Hg2Ta2O7
Bandgap: 1.8 eV

NaYbO2
Bandgap: 4.5 eV

BiSbYO4Cl
Bandgap: 2.35 eV

trisilver arsenate
Bandgap: 1.55 eV